Band gap
- SnTa3: 0 eV
- Mn4Ta2O9: 3.5 eV
- PbTa2V2O11: 2.24 eV
- TaO2F: 4.1 eV